{"formula": "ZrFe2 (Fd-3m, polycrystal, 290 K): Magnitude (sign not determined) of the magnetic hyperfine field at the nucleus of an isolated, trace-level 181Ta atom on a defect-free Zr site of ferromagnetic cubic ZrFe2 at 290 K; this is a field at the Ta nucleus, not a Ta moment", "source": "experimental", "value [kOe]": 65.4}